Some typical values of the energy gap are 0 eV for YbNi2Ge2 and 0 eV for NiTi.